YSi3Ni is a metallic conductor, and has no band gap.

Y2O3 is an insulator with a band gap of 5.6 eV.

The band gap of Ge5Ir3Y2 is 0 eV, as it is metallic.

What is the band gap of Ir2Y3? It has none, as it is a metal.

AgY is a metal (E_g = 0 eV).

IrSiY is a metallic conductor, and has no band gap.

YMoB4 is characterized by a band gap of 0.28 eV.

It takes 3.8 eV to lift an electron across the band gap of CsYSiS4.

YMo6S8 is a metal, with no band gap.

Cs2NaYI6 is known to have a band gap of 3.65 eV.